For Cs2Te, the bandgap is around 3.3 eV. Another example is CsNdNb2O7, with a bandgap of about 3.64 eV. Cs2ZnSn3Se8's bandgap is approximately 2.12 eV. CsCu5Se3 is a semiconductor with a bandgap of approximately 1.4 eV. Cs2BiAgBr6 has a bandgap of about 2.19 eV. Cs2SnBr4.25Cl1.75 exhibits a bandgap of 3.33 eV. Consider CsInTe2, which has a bandgap of 2.16 eV. CsTi0.5W1.5O6 is a wide-gap material whose bandgap is 3.5 eV. Cs1.96K0.04AgBiBr6 is a semiconductor whose bandgap is 1.75 eV. Cs2PtI6 is a semiconductor with a bandgap of around 1.3 eV.